YbIn5Co is a metal (E_g = 0 eV).

The band gap of cobalt diantimonide is 0.17 eV.

Cobalt monogermanide is a metallic conductor, and has no band gap.

Cobalt sulfoantimonide is a semiconductor whose band gap is 0.69 eV.

Sr2CoGe2S6O exhibits a band gap of around 2.77 eV.

Co2Nb has no band gap: it is a metal.

Co2MnGa has a band gap of 0 eV. It is a metal.

MnFeCoGe is a metallic conductor, and has no band gap.

Cobalt (Co) is metallic, so its band gap is 0 eV.

The band gap of TiCo is 0 eV, as it is metallic.